KSb has a 0.9 eV band gap. Take the band gap of Mn(SbO2)2 to be about 2.65 eV. Antimony(III) telluride and Sr2Sb2Se3O2 have band gaps of 0.3 and 1.72 eV, respectively. For silver antimony sulfide, the band gap is 1.72 eV. Antimony sulfobromide is known to have a band gap of around 2.22 eV. What is the band gap of BaOs4Sb12? It has none, as it is a metal. Gold diantimonide has a band gap of 0 eV. It is a metal. CaFe4Sb12 is a metal, with no band gap. The band gap of LaVSb3 is 0 eV, as it is metallic.